Cu₃Cd₂In₃S₈
Band gap: 1.43 eV

CuTe₂Cl
Band gap: 1.2 eV

BiCuTeO
Band gap: 0.4 eV

CuAlBr₂Cl₂
Band gap: 4.39 eV

CuPbAsS₃
Band gap: 1.33 eV

CuSm₃GeS₇
Band gap: 2.29 eV